Table 4. Band gap of some solids
Material	$E_g$ (eV)
NaBi3O4Cl2	3.04
NaScTe2	1.2
sodium hexatitanate	3.5
K2Na2Sn3S8	2.38
sodium tetratungstate	3.1
NaSc(SeO3)2	5.5
NaSbTe2	0.47
NaYbSe2	1.9
sodium indate	3.9
Na2SrSiS4	3.87